Going from CeFe2Al10 to Sr3Fe2Cl2O5, the forbidden gap rises from 0.06 eV to 2.2 eV. SmFe4P12 has no forbidden gap: it is a metal. YFe2SiC has no forbidden gap: it is a metal. Dy(FeGe)2 has a forbidden gap of 0 eV. It is a metal. Al(FeB)2 is a metallic conductor, and has no forbidden gap.